Measured properties

By experiment, one obtains for MnGa2Se4 (I-4, from 80 to 300 K, by optical absorption, on a single crystal) a temperature slope of the gap of -0.6 meV/K.
Measurements on Mg2Si (Fm-3m, roughly, from 90 to 370 K, by infrared absorption, on a single crystal) yield a temperature slope of the gap of -0.5 meV/K.
Measurements on Al2O3 (R-3c, from 293 to 1,700 K, by vacuum ultraviolet spectroscopy) yield a temperature slope of the gap of -0.85 meV/K.